Te3Cl2 and CsPbBr2.1Cl0.9 have band gaps of 1.52 and 2.47 eV, respectively.

For Ca2CuO2Cl2, the band gap is 2.04 eV.

Ag6PS5Cl possesses a band gap of around 2.01 eV.

Bi1.5Sb0.5YO4Cl (E_g = 2.1 eV) is a semiconductor.

Consider Gd2CCl2, which has a band gap of 0.39 eV.